Li2BaSnS4's band gap is around 3.07 eV.

LaFS0.51Se0.49's band gap is around 2.35 eV.

For Cu0.735Ga0.71Ge0.285S2, $E_g$ = 2.11 eV.

With a band gap of around 3.27 eV, Na2BaSnS4 is a wide-gap material.

For SnS0.8Se1.2, $E_g$ = 1.53 eV.

NiPS3 has a band gap of 1.6 eV.